Sr2Sb2Se3O2 is known to have a band gap of about 1.72 eV. SrCdSnSe4 is a semiconductor whose band gap is 1.54 eV. La2Mn2Se2O3 exhibits a band gap of 1.38 eV. How wide is the band gap in ZrSe2? It's around 1.2 eV. For Ag3AuSe2, the band gap is about 0.9 eV. Take the band gap of Ba(CuSe)2 to be 1.63 eV.